Reported measurements

By experiment, one obtains for As2Te3 (C2/m, polycrystal, calorimetric) a Debye temperature of 179 K.

Measurements on Ti3Sb (Pm-3n, polycrystal, calorimetric) yield a Debye temperature of 251 K.